formula	value (measured) [S neighbours per Cu atom]
Zn3(InS3)2 (P3m1, powder): Cu-S coordination number of Cu substituting for Zn in Zn3In2S6 with 0.7 wt% Cu (nominal), from a Cu K-edge EXAFS fit; it is below the 4 of a full tetrahedral site, which the authors attribute to a sulfur vacancy next to the Cu	3.1